Band gap
- YNbO4: 4.4 eV
- CsZnYSe3: 2.41 eV
- Y3Os4Ge13: 0 eV
- YVO4: 3.7 eV